E_g(CuIr2S4) = 0.15 eV. For Cu6PS5Cl, the band gap is around 2.22 eV. How wide is the band gap in silver aluminum sulfide (AgAlS2)? It's 3.13 eV. Ag5SbS4 is a semiconductor. Its band gap is 1.6 eV. Gd4GaSbS9 is a semiconductor with a band gap of about 2.41 eV. KInSn2S6's band gap is around 2.17 eV. How wide is the band gap in Pb3Sb8S15? It's 1.6 eV. Another example is SrCdSiS4, with a band gap of approximately 3.61 eV. Another example is CuPbAsS3, with a band gap of 1.33 eV. AgInS2 (chalcopyrite) is a semiconductor with a band gap of 1.9 eV.